The band gap is 0 eV for BaPb0.75Bi0.25O3, 3.16 eV for Ti0.997V0.003O2, 8.0 eV for KClO3, 0.58 eV for Ba3GeO, 2.85 eV for Bi2O3 (α), 1.07 eV for LaOMnAs, 6.97 eV for Ba2Ca(BO2)6, 0 eV for ReO3, 0 eV for UTeO and 3.1 eV for Bi4Ti3O12.